$E_g$(CaIn2S4) = 1.98 eV. It takes 10.5 eV to lift an electron across the band gap of CaCl2. How wide is the band gap in RbCaF3? It's 10.9 eV. The accepted value for the band gap of Ca2GdSbO6 is 4.7 eV. What is the band gap of CaTe? It is 4.1 eV. What is the band gap of CaHg3? It has none, as it is a metal.